What is the band gap of lanthanum diiodide (LaI2)? It has none, as it is a metal. The conduction band of Ba1.8H2.6I lies around 3.1 eV above its valence band. How wide is the band gap in Ag3SI (β)? It's around 1.11 eV. Caesium triiodide possesses a band gap of 1.79 eV. It takes 1.5 eV to lift an electron across the band gap of Ag0.65Bi0.45I2. What is the band gap of Cs2TiBr2I4? It is around 1.04 eV.